Table 7. Gap of some solids
Material	E_g (eV)
BaZnBi2	0
Cs3(Sb0.43Bi0.57)2Br9	2.11
Rb3Bi2Br9	2.62
Bi5O7I	2.59